The gap is 2.53 eV for C16H24Cl4CuN2, 3.2 eV for CoC2(SN)2, 0 eV for Ti4AlN3 and 2.5 eV for KTaN2.